Energy gap
- sodium beta-alumina (NaAl11O17): 6.0 eV
- cesium sodium indium chloride (Cs2NaInCl6): 4.9 eV
- cesium sodium iron chloride: 2.07 eV
- Na(FeSb3)4: 0 eV
- Na2CaV4O12: 2.92 eV
- NaIn5S8: 2.4 eV